{"formula": "CuO (C2/c, below 213 K)", "source": "experimental", "direction of the moments": "along the 3.4 Å axis"}